For MnZn(GeN2)2, $E_g$ = 2.6 eV.

For zinc metavanadate, $E_g$ = 2.09 eV.

It takes 2.8 eV to lift an electron across the forbidden gap of ZnCd3O4.

For ZGP (ZnGeP2), the forbidden gap is around 2.2 eV.

PrZnAsO has a 1.9 eV forbidden gap.

K2Zn3S4 possesses a forbidden gap of 3.7 eV.

Ba0.75Sr1.25ZnWO6 is a wide-gap material. Its forbidden gap is 3.58 eV.

The valence and conduction bands of ZnEuGeS4 are separated by 2.26 eV.

ZrCo2Zn20 is a metallic conductor, and has no forbidden gap.

Zn0.5Mg0.5Ga2O4 exhibits a forbidden gap of 4.75 eV.